{"formula": "Fe2B (I4/mcm, polycrystal, 92.5% dense, elastic)", "source": "experimental", "Debye temperature [K]": 620}
{"formula": "CoTe2 (Pnnm, from heat capacity below 7 K, on a single crystal)", "source": "experimental", "Debye temperature [K]": 273}
{"formula": "SrMn2Sb2 (P-3m1, trigonal CaAl2Si2-type, calorimetric)", "source": "experimental", "Debye temperature [K]": 242.5}
{"formula": "Mg4Pd7As6 (Im-3m, polycrystal, calorimetric)", "source": "experimental", "Debye temperature [K]": 228}
{"formula": "PdGe (Pnma, ceramic, orthorhombic MnP-type, calorimetric)", "source": "experimental", "Debye temperature [K]": 299}
{"formula": "SrMn2Sb2 (P-3m1, neglecting any spin-wave contribution, from the low-temperature heat capacity, on a single crystal)", "source": "experimental", "Debye temperature [K]": 242}
{"formula": "ZrB2 (P6/mmm)", "source": "experimental", "Debye temperature [K]": 910}
{"formula": "Ba0.89Ir4P12 (Im-3, ceramic, filled skutterudite, calorimetric)", "source": "experimental", "Debye temperature [K]": 368}